| Material | Band gap (eV) |
|---|---|
| Ge(BiTe2)2 | 0.2 |
| BiSnSbO6 | 2.83 |
| Ni3Bi2S2 | 0 |
| Ag0.65Bi0.45I2 | 1.5 |